SnSe0.7Te0.3 is a semiconductor. Its band gap is 0.64 eV. E_g(Cs₂Cd₃Te₄) = 2.45 eV. Consider Ba₅In₄Te₄S₇, which has a band gap of approximately 2.13 eV. Take the band gap of MoTe₂ to be about 1.0 eV. K₂ZnTe₂ has a band gap of around 3.0 eV. Cd0.2995Hg0.7005Te possesses a band gap of around 0.23 eV.